| Compound | Eg (eV) |
|---|---|
| Ba1.812H2.618Br | 3.1 |
| MgSn(OH)6 | 4.09 |
| C10H8 | 5.0 |
| Mg2CoH5 | 2.0 |
| LiH3(SeO3)2 | 4.9 |
| AlH3 | 3.72 |